Band gap
- K2PtI6: 1.36 eV
- Al2Pt: 0 eV
- PuPt2: 0 eV
- Pt2Y: 0 eV
- LaPt5: 0 eV
- GeLaPt: 0 eV
- PrPt3Si: 0 eV
- Pt: 0 eV
- Cs2PtCl6: 2.16 eV
- PtAs2: 0.5 eV